With a band gap of 3.14 eV, SrLa2Ti3O10 is a wide-gap material.

La2Te3 has a band gap of around 1.4 eV.

The band gap of CsZnLaTe3 (2.12 eV) is narrower than that of La3AsS5Br2 (2.83 eV).

For La5Rh4, the band gap is zero.

The band gap of La3Pt4 is 0 eV, as it is metallic.